E_g(Pb4SeBr6) = 1.6 eV. E_g(Pb0.67La0.22TiO3) = 3.26 eV.